Bandgap
- GeO2 (rutile): 4.68 eV
- ZnGa2GeN4: 3.02 eV